Laboratory data

compound & method & linear thermal expansion coefficient [10⁻⁶/K] \\
\hline
CrB2 (P6/mmm, along c, 300 to 1073 K) & experiment & 8.8 \\
Ca2NiN2 (I4/mmm, powder, along c, 293 to 873 K) & experiment & 7.1 \\